The gap in Ag2SrGeS4 amounts to approximately 1.73 eV. AgBi2 is metallic, so its gap is 0 eV. KAgPSe3 is a semiconductor whose gap is 2.39 eV. The valence and conduction bands of Cu0.68Ag0.3InTe2 are separated by around 0.9 eV. PrAg2In has a gap of 0 eV. It is a metal. Silver thiogallate is a semiconductor whose gap is approximately 2.7 eV.